Li2CdSiS4 exhibits a band gap of 3.76 eV. It takes 7.56 eV to lift an electron across the band gap of lithium metaborate (LiBO2). How wide is the band gap in LiMgP0.83V0.17O4? It's 3.9 eV. LiNb0.3Ta0.7O3 has a band gap of approximately 4.09 eV. For lithium platinate, $E_g$ = 2.3 eV. For lithium cobalt(II) phosphate (LiCoPO4), $E_g$ = 4.6 eV.